Measured properties

composition, source, Eu2+ Stokes shift [eV]
NaCl (Fm-3m), experimental, 0.12
"KCl (Fm-3m, from compiled spectroscopic data)", experimental, 0.17